$E_g$(cadmium osmate) = 0.08 eV.

InSbMoO₆ is a semiconductor. Its energy gap is 2.9 eV.

With an energy gap of 10.33 eV, strontium tetraborate is an insulator.

Eu₂ZnGe₂S₆O exhibits an energy gap of 2.35 eV.

Lithium metaniobate (LiNbO₃) ($E_g$ = 4.0 eV) is a wide-gap material.

For caesium iodate, the energy gap is 4.2 eV.

With an energy gap of 1.9 eV, SmZnAsO is a semiconductor.

Cu₃O₄V and La₅Ti₂AgS₅O₇ have energy gaps of 1.17 and 2.2 eV, respectively.

Bi₁₂GeO₂₀ is a wide-gap material whose energy gap is 3.25 eV.